| formula | value [eV], measured |
|---|---|
| InP (F-43m, nanostructure, 10 K): Band gap of InP in the wurtzite phase (A valence band to conduction band) at 10 K, wider than the 1.419 eV measured the same way for zinc blende InP | 1.485 |
| CdSe (F-43m, 295 K): Room-temperature band-gap bowing parameter b of zincblende Cd1-xZnxSe over x = 0 to 1 (positive: the gap lies b·x(1-x) below the straight line between CdSe and ZnSe), with one outlying sample at 44% Zn left out of the fit | 0.41 |
| ZnTe (F-43m): Energy of the localized level of Se on the Te site above the valence band maximum of ZnTe (resonant with the conduction band), from a band-anticrossing fit to the measured composition and pressure dependence of the gap of Te-rich ZnTe1-ySey | 2.85 |
| P (Cmce, 4.8 K): Height above the valence band maximum (positive = into the gap) of the lowest in-gap acceptor state, about 0.05 eV, at a subsurface defect in black phosphorus that the authors assign to a neutral single P vacancy. Other work assigns the same dumbbell-shaped STM feature to substitutional Sn | 0.05 |
| SrTiO3 (Pm-3m, film, 295 K): Depth below the conduction band (positive downward, approximate) of the occupied in-gap state that appears when hydrogen is put on oxygen sites of SrTiO3, from an absorption peak absent in undoped and oxygen-deficient films; the authors tentatively assign it to two H atoms sharing one oxygen site. H content not measured (oxygen deficiency at most 0.2 per formula unit) | 1.5 |
| CaO (Fm-3m): Activation energy (approximate) for hopping among the six equivalent tetragonal orientations of the neutral centre formed by an electron trapped at a substitutional H- ion on an O site in CaO, above 20 K | 0.007 |
| Al (Fm-3m): Formation energy of one monovacancy in pure fcc Al (energy cost, positive), from the Arrhenius slope of thermal-equilibrium vacancies; uncertainty 0.01 eV | 0.62 |
| CsI (Pm-3m): Photon energy of the alpha band in CsI: creation of an exciton next to an empty (positively charged) iodine vacancy, below the perfect crystal's absorption edge, at liquid-helium temperature | 5.17 |
| ZnO (P63mc, surface, (100) face, wurtzite, 100 K): maximum change of work function on H adsorption relative to the annealed surface | -0.65 |
| AlCuS2 (I-42d, 10 K): Photon energy of the broad photoluminescence band at 10 K in Al-rich CuAlS2 (Cu0.97Al1.03S2), well below the 3.55 eV free-exciton line; attributed, with the help of calculations, to recombination between Al-on-Cu antisite donors and Cu-vacancy acceptors | 2.1 |
| MoSe2 (P63/mmc): Indirect band gap of bulk 2H-MoSe2 when compressed to 20.2 GPa (the gap itself, not its shift; it narrows as pressure rises) | 0.4 |
| Ga2S3 (Cc, 15 K): Peak photon energy of the D2 defect luminescence band of undoped monoclinic Ga2S3 at 15 K, tentatively assigned to an electron falling from the S-vacancy donor band to the lower of two Ga-vacancy acceptor levels (band-edge emission lies at about 3.36 eV) | 2.79 |
| AlGaAs2 (F-43m): Threshold photon energy for exciting the Sn deep donor (DX) centre from its ground state into its shallow, effective-mass-like configuration in direct-gap Ga0.69Al0.31As (31% Al, not 50%) | 0.8 |
| InSe (P63/mmc, 3-layer polytype): Direct band gap of bulk rhombohedral γ-InSe (R3m), against 1.28 eV for hexagonal β-InSe (P63/mmc): nearly identical, 0.01 eV higher in the R3m phase (the two values come from separate earlier studies) | 1.29 |
| Se (P3121): Photon energy of the highest of four new excitation levels that As doping (1-150 ppm) introduces in trigonal Se; the levels lie close to the conduction band, span 1.61-1.82 eV and are assigned to one defect with substitutional threefold-coordinated As | 1.82 |
| Si (Fd-3m): Donor level of dilute interstitial (not substitutional) Mo in silicon, height above the valence band edge, by DLTS with current-voltage measurements | 0.3 |
| WSe2 (P63/mmc, monolayer): absolute (hydrostatic) deformation potential of direct Kc-Kv gap, dE/(exx+eyy+ezz), Poisson ratio 0.19 | -8.5 |
| Zn(InSe2)2 (I-42m, film): Indirect optical gap common to ZnIn2Se4 films 173, 250, 335 and 346 nm thick: their absorption did not change with thickness over this range, so one gap (not a shift) is given for all | 1.7 |
| InCuTe2 (I-42d, 295 K): Band-gap bowing parameter of CuIn1-xAlxTe2 at 295 K: the x^2 coefficient of Eg = 0.97 + 0.59x + 0.50x^2 eV over Al fraction x = 0 to 1 (positive: the gap lies below the straight line between CuInTe2 and CuAlTe2) | 0.5 |
| CdS (P63mc): Electron affinity (vacuum level minus conduction-band minimum, positive when the band lies below vacuum) of a CdS single-crystal surface cleaved in high vacuum, +/-0.3 eV. CdS cleaves on the nonpolar (10-10) and (11-20) planes; the abstract does not say which of them was measured | 4.8 |
| ZnTe (F-43m, film): Band-gap bowing parameter b of ZnSexTe1-x (uncertainty 0.05 eV); positive b means the gap lies b*x*(1-x) below the straight line between ZnTe and ZnSe | 1.4 |
| Sr3V2O8 (R-3m, polycrystal): Activation energy of bulk oxide-ion conduction with Mo on 10% of the V sites (Sr3V1.8Mo0.2O8.1), 300 to 700 degC in O2; unchanged within error from 0.878 eV in the undoped crystal's high-temperature regime | 0.888 |
| GaSe (P63/mmc, 295 K): Level attributed to the second charge state of the Ga vacancy, from a sub-gap optical absorption band, measured upward from the valence band maximum, in electron-irradiated GaSe at 295 K | 0.61 |
| Si (Fd-3m): Hydrostatic deformation potential of the indirect gap, Xi_d + Xi_u/3 - a (+/-0.3 eV): the shift of the mean gap per unit volume strain under uniaxial stress, apart from the shear splitting of the bands. Positive means the gap widens on dilation | 1.5 |